Ba2Pt9B6 is metallic, so its gap is 0 eV.

V3B2 is a metallic conductor, and has no gap.

Consider Ga0.997B0.003Se, which has a gap of 1.96 eV.

What is the gap of LaPt2B2C? It has none, as it is a metal.

ZrB12 is metallic, so its gap is 0 eV.

Consider YCrB4, which has a gap of 0.2 eV.